Ag2In2SiSe6 (E_g = 1.68 eV) is a semiconductor.

It takes around 1.71 eV to lift an electron across the gap of Tl2CdGeSe4.

The valence and conduction bands of CuGaSe2 are separated by approximately 1.68 eV.

What is the gap of Ti3Se4? It has none, as it is a metal.